Band gap
- LaNb3O9: 3.22 eV
- LaVO3: 1.1 eV
- LaZnAsO: 1.5 eV
- CaLa2S4: 2.7 eV
- LaRuSi3: 0 eV
- La3NbO7: 3.9 eV